TlHgCl3 has a wider band gap (2.74 eV) than Tl2GeS3 (2.3 eV). The band gap in Tl3AsS4 amounts to 1.8 eV. With a band gap of 2.14 eV, TlSn2I5 is a semiconductor.